Measured properties

| compound | electron–phonon coupling constant, measured |
|---|---|
| Tl (P63/mmc, tunnelling) | 0.78 |
| CaBi2 (Cmcm, orthorhombic ZrSi2 type, McMillan) | 0.59 |
| LiTi2O4 (Fd-3m, polycrystal, McMillan) | 0.64 |
| SrGe3 (I4/mmm, polycrystal, McMillan) | 0.7 |